Magnesium tungsten oxide (MgWO4) possesses a band gap of 4.06 eV.

Tungsten monoboride is metallic, so its band gap is 0 eV.

Going from tungsten disulfide to BiYWO6, the band gap rises from 1.35 eV to 2.71 eV.